| Compound | Gap (eV) |
|---|---|
| BaCr2As2 | 0 |
| nickel chromite (NiCr2O4) | 1.8 |
| Cr3Os | 0 |
| chromium monoarsenide (CrAs) | 0 |
| chromium(III) chloride (CrCl3) | 3.0 |
| bismuth iron chromium oxide | 1.5 |
| chromium tantalate | 2.82 |
| chromium triiodide (CrI3) | 1.2 |
| chromium(VI) oxide | 2.0 |
| chromium monoantimonide (CrSb) | 0 |